Table 8. Band gap of some solids
Material	E_g (eV)
EuCu5	0
CuGaSe0.75Te1.25	1.44
LaCu5	0
Ti0.96Cu0.04O2	3.06
Cu0.9Ni0.1	0
Cu3SbSe4	0.31
Cu3BiS3	1.2
CuAl0.5Ga0.5O2	2.84
Cu0.675Ga0.62Ge0.365S2	2.24
Cu3AsS3	1.0